Table 2. Band-gap energy of some solids
Material	E_g (eV)
cobalt antimony sulfide	0.69
La2Co2Se2O3	1.4
cobaltous iodate	3.7
cobalt metal (Co)	0